Reported measurements

## CeB6.2 (Pm-3m, (100) face, 300 K)
Measured results
work function: 2.75 eV

## Ca (Fm-3m, film)
Measured results
work function: 2.706 eV

## Ag (Fm-3m, surface, (100) face, fcc)
Measured results
work function: 4.38 eV

## WS2 (P63/mmc, monolayer, 2H monolayer)
Measured results
work function: 4.95 eV

## NiSi2 (Fm-3m, film, (111) face)
Measured results
work function: 5.07 eV

## Pt (Fm-3m, surface, (111) face, fcc)
Measured results
work function: 5.7 eV

## Cs2Te (Pnma, film)
Measured results
work function: 2.3 eV

## Ge (Fd-3m, surface, (001) face, diamond)
Measured results
work function: 4.7 eV

## ZnO (P63mc, surface, (000-1) face, wurtzite, 300 K)
Measured results
work function: 5.1 eV

## Lu (P63/mmc)
Measured results
work function: 3.3 eV

## C (P63/mmc, surface, graphite)
Measured results
work function: 4.7 eV

## MoTe2 (P21/m, film, 1T' (monoclinic))
Measured results
work function: 4.5 eV

## P (Cmce, surface, (010) face, black phosphorus, layered, 300 K)
Measured results
work function: 4.24 eV

## Sm (R-3m, film, 295 K)
Measured results
work function: 2.7 eV

## Li (Im-3m, nanostructure, 293 K)
Measured results
work function: 2.953 eV

## Nb (Im-3m, film, 295 K)
Measured results
work function: 4.3 eV